Some typical values of the band gap are 2.8 eV for Ba3Sc1.5In0.5O5Cu2S2, 0 eV for CuPd, 1.04 eV for Cu2Ga4Te7, 1.54 eV for Cu2.06Zn1.02Ge0.57Si0.41Se4, 0 eV for CuAl, 1.4 eV for CuTeCl, 3.09 eV for Ba3Sc2Cu2Se2O5, 0 eV for CeCu2Ge2, 2.58 eV for YCuOSe and 1.55 eV for CsCe2CuSe4.